Reported measurements

Ag3SbS3 (R3c, at 298 K, by electromotive force measurements) by measurement -> formation enthalpy -141 kJ/mol
PbSe (Fm-3m, give or take 0.031, by oxide-melt solution calorimetry) by measurement -> formation enthalpy -99.2 kJ/mol
TiCl3 (R-3, powder, 298.15 K) by measurement -> formation enthalpy -711.3 kJ/mol
ThSiO4 (I41/amd, powder, 298 K) by measurement -> formation enthalpy -2144 kJ/mol
MgPt (P213, give or take 0.022, at 298 K, by solution calorimetry) by measurement -> formation enthalpy -157 kJ/mol
CaBr2 (Pnnm) by measurement -> formation enthalpy -683.7 kJ/mol
ErFeO3 (Pnma) by measurement -> formation enthalpy -1397 kJ/mol
La5Pb4 (Pnma, 300 K) by measurement -> formation enthalpy -621.3 kJ/mol
Fe(OH)2 (P-3m1) by measurement -> formation enthalpy -583.3 kJ/mol
Cu2ZnSnSe4 (I-4) by measurement -> formation enthalpy -392 kJ/mol
FeAl2O4 (Fd-3m, 298.15 K) by measurement -> formation enthalpy -1951 kJ/mol
As2Se3 (P21/c, at 298 K, by fluorine combustion calorimetry) by measurement -> formation enthalpy -85.9 kJ/mol
Cu2GeS3 (Cc, 298 K) by measurement -> formation enthalpy -213.7 kJ/mol
PdF3 (R-3) by measurement -> formation enthalpy -482 kJ/mol
Dy2SO2 (P-3m1, powder) by measurement -> formation enthalpy -1762 kJ/mol
K2SnBr6 (P21/c, at 298 K, by solution calorimetry) by measurement -> formation enthalpy -1214 kJ/mol